Some typical values of the band gap are 1.4 eV for La2Te3, 0 eV for CrTe, 2.26 eV for NdCuTeO and 0 eV for TaTe4.